Cu0.645Ga0.615Ge0.38S2 is a semiconductor with a gap of around 2.28 eV.

Take the gap of AgPbSbS3 to be around 1.5 eV.

The gap in RuS1.96 amounts to around 1.38 eV.

How wide is the gap in ZnIn2S4 (hexagonal)? It's 2.29 eV.

It takes around 2.65 eV to lift an electron across the gap of ZnHg3S2Cl4.

It takes approximately 1.95 eV to lift an electron across the gap of RbCuTeS3.

K2TiCu2S4 is a semiconductor. Its gap is 2.04 eV.

Pb19As26S58 possesses a gap of 1.59 eV.

K2Hg6S7 is a semiconductor. Its gap is 1.51 eV.

What is the gap of K(NiS)2? It has none, as it is a metal.